Bandgap
- BaCu2S2: 2.3 eV
- Cu2BaGeSe4: 1.88 eV
- BaBi4Ti4O15: 3.3 eV
- Ba2ScTaO6: 4.66 eV
- BaO: 4.0 eV
- Ba3Sn0.87Bi2.13Se8: 0.79 eV
- Ba3LaNb3O12: 4.07 eV
- YBa2Cu3O6: 1.7 eV
- BaGa2SiS6: 3.75 eV
- Ba2GaSe4: 1.63 eV